The bandgap is 2.5 eV for CdYb₂S₄, 4.64 eV for Ba₂In₂Si₃O₁₀S, 3.91 eV for Li₆PS₅I, 3.42 eV for zinc aluminum sulfide, 1.08 eV for tin(II) sulfide (SnS) and 2.2 eV for BaCu₃GaS₄.